The energy gap is 3.59 eV for cadmium telluromolybdate (CdMoTeO6), 1.0 eV for cadmium diarsenide, 1.4 eV for CdSe0.4Te0.6, 2.8 eV for ZnCd3O4, 2.1 eV for ZnCdSe2 and 2.6 eV for SrCdGeS4.